Table 5. Bandgap of some solids
Material	$E_g$ (eV)
KC6	0
B4.3C	2.09